Measured properties

Ti3Al (P63/mmc, polycrystal): Solubility limit of Ni in Al-rich alpha2-Ti3Al (37.1 at% Al) at 900 C, in equilibrium with gamma-TiAl and a ternary Ti-Ni-Al phase by measurement -> value 0.9 at% Ni